LuNi0.92Co0.08Sb (F-43m, 295 K) was studied experimentally, and its longitudinal speed of sound equals 4.6 km/s.